ScTlS₂ has a 1.51 eV bandgap. Tl₂Pt₃ is a metal, with no bandgap. Consider thallium indium telluride, which has a bandgap of 0.86 eV. The accepted value for the bandgap of Tl₂Sn(AsS₃)₂ is about 1.68 eV. The bandgap in thallous bromide amounts to 2.68 eV. Tl₄Sn₅S₁₂ (E_g = 1.51 eV) is a semiconductor. Tl₄PbSe₃ has a 0.34 eV bandgap. TlS₂'s bandgap is 1.4 eV. The accepted value for the bandgap of thallium tetrathiophosphate (Tl₃PS₄) is 2.2 eV. The valence and conduction bands of Tl₂SnS₃ are separated by 1.44 eV.